The band gap of Ti0.25Zr0.75 is 0 eV, as it is metallic.

What is the band gap of Ti5Ge3? It has none, as it is a metal.

The band gap in SrLa2Ti3O10 amounts to approximately 3.14 eV.

For Ti0.99Cu0.01O2, the band gap is 3.08 eV.

With a band gap of about 3.67 eV, Li2TiTeO6 is a wide-gap material.

What is the band gap of TiCo? It has none, as it is a metal.

Another example is Ti0.95Sb0.05O2, with a band gap of 3.1 eV.

Pb2Ti4O9F2 is known to have a band gap of 3.0 eV.

Ti5S is a metal (E_g = 0 eV).

How wide is the band gap in Ba0.6Sr0.4TiO3? It's about 3.1 eV.